Reported measurements

[lab-measured] WS1.12Se1.00 (P63/mmc, film, 1 layer, optical absorption edge): optical gap = 1.8 eV
[lab-measured] HgCl2 (Pnma, optical absorption edge, 300 K): optical gap = 4.5 eV